What is the bandgap of Tb₄GaSbS₉? It is approximately 2.44 eV. Tb₄Ti(SeO)₄ exhibits a bandgap of 0.33 eV.